Ca5Bi2(NH)2
Band-gap energy: 0.94 eV

Ca2Nb2O7
Band-gap energy: 4.3 eV

CaCe2S4
Band-gap energy: 2.15 eV

CaGe3
Band-gap energy: 0 eV

Ba2Ca(BO2)6
Band-gap energy: 6.97 eV

Ca2Si5N8
Band-gap energy: 4.96 eV

Ca5Sb2(NH)2
Band-gap energy: 1.88 eV

CaBi2
Band-gap energy: 0 eV

CaIr2
Band-gap energy: 0 eV

CaTa2O6
Band-gap energy: 4.0 eV